The band gap in Tb₄GaSbS₉ amounts to 2.44 eV.

Li0.5Zn0.5Ge1.5Ga0.5N3 is a wide-gap material whose band gap is 3.27 eV.

BaGa₂GeSe₆ exhibits a band gap of 2.22 eV.

What is the band gap of LaGa₂? It has none, as it is a metal.